Experimental results

## VO2 (P42/mnm, powder): Metal-insulator transition temperature (rutile to the distorted insulating phase) of VO2 with 2% of V replaced by Ru; about 340 K without Ru
Lab-measured results
value: 312 K

## NbRu (P4/mmm, polycrystal): Peak temperature of the reverse martensitic transition of NbRu, from tetragonal P4/mmm to cubic CsCl type, on heating at 1 K/min
Lab-measured results
value: 1171 K

## NiS (P63/mmc): Antiferromagnetic ordering temperature (first-order metal-nonmetal transition) of NiAs-type NiS with about 2% Ni vacancies, down from 246 K with about 0.5% vacancies
Lab-measured results
value: 161 K

## MnCo2Ge (Fm-3m, polycrystal): Ferromagnetic Curie temperature with 25% of the Co replaced by Fe, Co1.5Fe0.5MnGe (down from 905 K without Fe)
Lab-measured results
value: 777 K

## V (Im-3m): Critical (highest) temperature of the miscibility gap in bcc V-Nb alloys: on cooling below it, the disordered solid solution made by replacing V with Nb tends to separate into V-rich and Nb-rich bcc phases (unmixing, not ordering). Measured by Gao et al. (2018)
Lab-measured results
value: 1078 K

## CoPdO2 (R-3m, film, 13 nm): Lowest temperature reached by magnetic susceptibility measurements that found no pronounced magnetic order in PdCoO2 with 17% of the Co replaced by Fe (an upper limit on any ordering temperature, not a transition)
Lab-measured results
value: 3 K

## EuGa4 (I4/mmm): Néel temperature (antiferromagnetic order of Eu) of EuGa4 with no Al, the x = 0 end of the Eu(Ga1-xAlx)4 series
Lab-measured results
value: 16.2 K

## Co3(SnS)2 (R-3m, powder): Ferromagnetic Curie temperature by calorimetry with 45% of the S replaced by Se (Co3Sn2S1.1Se0.9), down from 176 K without Se
Lab-measured results
value: 142 K

## Fe3N (P6322, powder): Ferromagnetic Curie temperature of stoichiometric ε-Fe3N with no extra interstitial N, the reference from which it falls as N is added
Lab-measured results
value: 575 K

## SnPt3 (Pm-3m, (111) face): Temperature of the surface order-disorder transition of clean Pt3Sn(111), whose ordered state is the (2x2) bulk termination; it is accompanied by Sn segregation, on a thick crystal
Lab-measured results
value: 1340 K

## Fe5Si3 (P63/mcm, polycrystal): Ferromagnetic Curie temperature of Fe5Si3 with 28% of its Fe replaced by Mn (about 370 K without Mn)
Lab-measured results
value: 253.8 K

## MgB2 (P6/mmm): Superconducting transition temperature of MgB2 with 3.6% of the Mg replaced by Fe, in a crystal whose Fe is non-magnetic (38.8 K undoped)
Lab-measured results
value: 33.1 K